SrIn2O4 has an energy gap of approximately 3.6 eV.

Consider Pb2NbO2(SeO3)2Cl, which has an energy gap of about 3.67 eV.

The energy gap in LiBi4Nb3O14 amounts to 3.0 eV.

What is the energy gap of Ba2InO3F? It is about 4.28 eV.

The conduction band of NaBrO3 lies approximately 4.85 eV above its valence band.

Ti4Ir2O has an energy gap of 0 eV. It is a metal.